With a bandgap of approximately 3.28 eV, Ag2ZnSiS4 is a wide-gap material. What is the bandgap of Sr(ZnN)2? It is about 1.6 eV.